How wide is the energy gap in K2TiCu2S4? It's 2.04 eV.

The conduction band of C18H14N2O2S2 lies 2.46 eV above its valence band.

K3Sm(AsS4)2 has an energy gap of approximately 2.2 eV.

Tl2Au4S3's energy gap is 1.63 eV.

$E_g$(EuZrS3) = 1.09 eV.

Rb3Ta2AsS11 has a 2.21 eV energy gap.

BaCoSO exhibits an energy gap of approximately 1.3 eV.

What is the energy gap of arsenic trisulfide? It is about 2.5 eV.

The energy gap of Mg2SnS4 (2.05 eV) is narrower than that of LaFS0.81Se0.19 (2.53 eV).